SrBi₂O₆
Gap: 1.93 eV

Ba₂TbBiO₆
Gap: 0.92 eV